Measured properties

- LiGaTe2 (I-42d): melting point (measured) 940 K
- C19H24N2O4 (C2/c): melting point (measured) 386 K
- NaHg2 (P6/mmm): melting point (measured) 627 K
- HfCl4 (P2/c, under its own vapour pressure): melting point (measured) 705 K
- CsHF2 (Pm-3m): melting point (measured) 453 K
- MnSbPt (F-43m, polycrystal): melting point (measured) 1373 K
- Na2CO3 (P63/mmc): melting point (measured) 1123 K
- ErPO4 (I41/amd): melting point (measured) 2169 K
- SrI2 (Pbca): melting point (measured) 811 K
- Cu3AsS4 (Pmn21): melting point (measured) 967 K
- AuMn (Pm-3m): melting point (measured) 1533 K
- CoAl2O4 (Fd-3m): melting point (measured) 2228 K
- NaBH4 (Fm-3m, powder): melting point (measured) 776 K
- K3PrCl6 (Fm-3m): melting point (measured) 944 K
- TiPt (Pm-3m): melting point (measured) 2103 K
- Na0.2K0.8AsSe2 (Cc): melting point (measured) 589 K
- PdPb2 (I4/mcm): melting point (measured) 735 K
- Po (R-3m): melting point (measured) 527 K
- La7Ni3 (P63mc, polycrystal): melting point (measured) 814 K
- C4H11NO2 (Im-3m): melting point (measured) 384 K
- KTcO4 (I41/a): melting point (measured) 813 K
- KRb2InF6 (Fm-3m): melting point (measured) 1367 K
- CsAu (Pm-3m): melting point (measured) 863 K
- Rb2Sn4S9 (P212121): melting point (measured) 928 K
- K3EuCl6 (Fm-3m): melting point (measured) 1026 K
- AlRu (Pm-3m): melting point (measured) 2333 K
- NaNO3 (R-3m): melting point (measured) 581 K
- SO3 (P21/c): melting point (measured) 306 K
- PuNi5 (P6/mmm, polycrystal): melting point (measured) 1573 K
- Cd2V2O7 (C2/m): melting point (measured) 1273 K
- Sr2CdGe2S6O (P-421m, powder): melting point (measured) 1214 K
- ZrO2 (Fm-3m): melting point (measured) 2983 K